Sr2Ta2O7 is a wide-gap material whose band gap is approximately 4.6 eV. The band gap in SrO amounts to 5.8 eV. SrIrO3 is a metal, with no band gap. BaSr2Sc2Cu2S2O5 is a wide-gap material with a band gap of about 3.21 eV. Sr(ZnGe)2 is a metal (Eg = 0 eV). Another example is CsSnCl1.5Br1.5, with a band gap of around 2.26 eV.